| Material | Eg (eV) |
|---|---|
| KSbS2 | 1.67 |
| K2EuSiSe5 | 2.0 |
| KYGeS4 | 3.15 |
| K2Ag2SnS4 | 2.66 |
| K2ZnS2 | 3.9 |
| K3WO3F3 | 4.3 |
| K2TeI6 | 1.38 |
| KPbBiSe3 | 0.58 |
| K2Cd(SeO3)2 | 4.77 |
| KSb | 0.9 |